The accepted value for the band gap of SrCaTa2(NO2)2 is approximately 2.35 eV. Y3Si5N9O is characterized by a band gap of about 4.0 eV. Molybdenum mononitride has no band gap: it is a metal. The band gap of C16H24Cl4CuN2 is 2.53 eV. Titanium nitride (TiN) has a band gap of 0 eV. It is a metal. The band gap in C18H42Bi2I9N3 amounts to around 2.02 eV. CaZn2N2 is known to have a band gap of 1.9 eV. Bi2O2NCN is a semiconductor whose band gap is 1.8 eV. The valence and conduction bands of Cd2NF are separated by 2.48 eV. Mg2PN3 is a wide-gap material whose band gap is 5.0 eV.